| compound | value [times that of undoped IrO2], experimental |
|---|---|
| IrO2 (P42/mnm, film, 295 K): Room-temperature resistivity of a film with 50% of Ir replaced by Co, as a multiple of that of an undoped IrO2 film (above 1 means an increase) | 8 |